BiCuSO is a semiconductor. Its bandgap is 1.07 eV.

The bandgap of indium monosulfide (1.9 eV) is narrower than that of indium(III) sulfide (In2S3) (2.0 eV).

Ba5In4Te4S7 is a semiconductor with a bandgap of 2.13 eV.

With a bandgap of 1.24 eV, TaCuS3 is a semiconductor.

Disilver sulfate has a bandgap of 3.86 eV.

CsBaAsS4 has a bandgap of 2.91 eV.

The accepted value for the bandgap of NaSn0.5Mn0.5S2 is about 0.7 eV.

For BaGeOS2, the bandgap is about 4.43 eV.

Take the bandgap of Cu2S (chalcocite) to be 1.2 eV.